Table 6. Bandgap of some solids
Material	$E_g$ (eV)
LaSi2	0
Pd2Si	0
FeSi	0.06
Ta3Si	0
SiAs	1.45
Zr5Si3	0